| Crystal | $E_g$ (eV) |
|---|---|
| HgBi2S4 | 1.41 |
| CaHg | 0 |
| Hg4BiS2Cl5 | 2.52 |
| Hg3S2Cl2 | 2.56 |
| HoBi | 0 |
| Ho3GaS6 | 3.03 |